Forbidden gap
- Cs2LiVO4: 3.7 eV
- Li2PbSiS4: 2.51 eV
- LiNb0.75Ta0.25O3: 4.1 eV
- LiI: 6.1 eV
- Li2SrGeS4: 3.75 eV
- Li2Mg2Ge2S6: 3.18 eV